With a band gap of 0.39 eV, Gd2CCl2 is a narrow-gap material. For Cr23C6, the band gap is zero.